Values from experiment

formula	highest zone-centre phonon (lab-measured) [cm⁻¹]
Cs2NaMn(CN)6 (P21/c, powder)	2122
Bi (R-3m, film)	97
LiNO3 (R-3c)	1385
ZrSiO4 (I41/a, 298 K)	887
Al2O3 (R-3c, corundum, 300 K)	750
C12H30I6N2 (C2/m)	3012
PtN2 (Pa-3)	892
Cu3BiS3 (P212121, film)	331
ZnF2 (P42/mnm)	522
GaSe0.5S0.5 (P63/mmc, layered hexagonal)	340
AgGaS2 (I-42d, a transverse E mode)	368
SrLaGaO4 (I4/mmm, 300 K)	663.2
PbTiO3 (P4mm, ceramic, tetragonal perovskite, 300 K)	626.8
Pr2MgSnO6 (P21/c, polycrystal, 295 K)	660.1
CdSe0.32Te0.68 (F-43m)	170
Mo0.91W0.09Te2 (P63/mmc, few layer, 2 layers, 2H, 300 K)	289.3
FeSi (P213, cubic, 20 K)	466
CsCNO (I4/mcm)	2146
MgTi2O5 (Cmcm)	782.5
Ti(CoO2)2 (Fd-3m)	701.8
SrS2 (C2/c, nanostructure)	474
NiPS3 (C2/m, monoclinic layered)	588
Ce2O3 (P-3m1, powder)	409
Mg(GaO2)2 (Fd-3m)	752.2